Laboratory data

formula	value (measured) [1e-2 muB per Co atom]
W (Im-3m, powder, 4 K): Net magnetisation per Co atom at 4 K in fields up to 3 T, in bcc W supersaturated with a nominal 20 at.% Co; not ferromagnetic (the authors infer a spin glass), so this is not the size of the local moment	6.79